Reported measurements

## Na3H5Se4O16 (P-1)
Experimental results
unit cell: 12.28 Å³ per atom